The accepted value for the band gap of CsPbBr0.6Cl2.4 is 2.79 eV.

Lanthanum bromide (LaBr3) has a 5.3 eV band gap.

Tin dibromide (SnBr2) is a wide-gap material whose band gap is around 3.4 eV.

What is the band gap of antimony sulfobromide? It is 2.22 eV.

The band gap of bismuthyl bromide (BiOBr) is 2.75 eV.

How wide is the band gap in CuAlBrCl3? It's approximately 4.39 eV.